The bandgap of HoB12 is 0 eV, as it is metallic. Bi(BO2)3 (Eg = 4.55 eV) is a wide-gap material.